TlPb2Br0.5I4.5
Bandgap: 2.39 eV

Cs₂AgTlBr₆
Bandgap: 0.95 eV

Tl₃TaS₄
Bandgap: 2.6 eV

TlHgCl₃
Bandgap: 2.74 eV

Tl₂Sn₂S₅
Bandgap: 1.17 eV

dithallium tritelluride
Bandgap: 0.7 eV